How wide is the forbidden gap in BaTa2V2O11? It's 2.36 eV. The valence and conduction bands of zinc metavanadate are separated by 2.09 eV. For U2Pt2In, the forbidden gap is zero. U2Pd2In is a metal, with no forbidden gap. URuGa is a metallic conductor, and has no forbidden gap. The forbidden gap of USbTe is 0 eV, as it is metallic.